Experimental results

## Mn0.4Fe1.6AlB2 (Cmmm)
Lab-measured results
unit cell: a = 2.93 Å, b = 11.024 Å, c = 2.884 Å

## K2TeBr3I3 (P21/c, powder)
Lab-measured results
unit cell: a = 7.74 Å, b = 7.85 Å, c = 13.48 Å

## C2H7B3S (Cc, 100 K)
Lab-measured results
unit cell: 9.52 Å³ per atom

## Na5GeAs3 (P21/c)
Lab-measured results
unit cell: 23.53 Å³ per atom